The band gap is 0 eV for Be₅Ir and 0 eV for Ti₄Ir₂O.